Laboratory data

In the laboratory, Al2P2H8C2NO8F (P21/c) shows a unit cell of 9.90 Å³ per atom.
According to lab measurements, Sr2VTaO6 (I4/m, powder) has a unit cell of a = 5.604 Å.
In the laboratory, KYSe2O6 (Pnma, 298 K) shows a unit cell of a = 13.384 Å, b = 5.703 Å, c = 8.676 Å, 16.55 Å³ per atom.
According to lab measurements, Nb7.28Co5.72 (R-3m) has a unit cell of a = 4.982 Å, c = 26.5 Å.
In the laboratory, CoGa2O4 (Fd-3m) shows a unit cell of a = 8.328 Å.
In the laboratory, YbBi2BrO4 (P4/mmm) shows a unit cell of a = 3.849 Å, c = 9.13 Å, 16.91 Å³ per atom.
In the laboratory, C10H3F5N (P-1, 293 K) shows a unit cell of 11.36 Å³ per atom.
In the laboratory, MnH8SO8 (P21/c, 293 K) shows a unit cell of 9.23 Å³ per atom.